Some typical values of the band gap are 0.63 eV for samarium monotelluride, 2.0 eV for Sm₂Ti₂S₂O₅, 1.2 eV for samarium cuprate, 1.9 eV for SmZnAsO, 2.3 eV for CaSnN₂ and 2.14 eV for SrZnSnSe₄.